Measured properties

As measured, Cd0.99914V0.00086Se (P63mc, wavelength-modulated reflectivity, 8 K) is found to have a band gap of 1.83 eV.
Sr3V2O8 (R-3m, powder, UV-visible diffuse reflectance, 295 K) was studied experimentally, and its band gap equals 3.45 eV.
In0.098Ga0.902N (F-43m, film, absorption edge in photoluminescence excitation, 7 K) was studied experimentally, and its band gap equals 2.89 eV.
As measured, Ti0.96Fe0.04O2 (P42/mnm, nanostructure, UV-vis diffuse reflectance) is found to have a band gap of 2.77 eV.
As measured, Cs2TlAgBr6 (Fm-3m) is found to have a band gap of 0.95 eV.
WS2 (P63/mmc, monolayer, 2H monolayer, UV-vis absorption) was studied experimentally, and its band gap equals 2.26 eV.
Cu2ZnSnSe4 (I-4, tetragonal (kesterite or stannite), spectroscopic ellipsometry, 300 K) was studied experimentally, and its band gap equals 0.95 eV.
Ga2SbAs (F-43m, low-temperature photoluminescence) was studied experimentally, and its band gap equals 0.79 eV.
Fe2O3 (R-3c, hematite (corundum type), literature experiment) was studied experimentally, and its band gap equals 2.0 eV.
MnSe (Fm-3m, film, UV-visible optical transmission) was studied experimentally, and its band gap equals 2.5 eV.
Bi2Te2Se (R-3m, kawazulite, rhombohedral tetradymite-type, infrared reflectance with Kramers-Kronig analysis, 295 K) was studied experimentally, and its band gap equals 0.3 eV.
As measured, Cs2SnI2Br4 (Fm-3m, from diffuse reflectance spectra) is found to have a band gap of 1.63 eV.
As measured, Sb2Se3 (Pnma, film) is found to have a band gap of 1.17 eV.
LiGa0.55In0.45Te2 (I-42d, optical absorption, 300 K) was studied experimentally, and its band gap equals 1.84 eV.
As measured, SnS0.12Se0.88 (Pnma, diffuse reflectance) is found to have a band gap of 0.98 eV.
As measured, TlSe (I4/mcm) is found to have a band gap of 0.74 eV.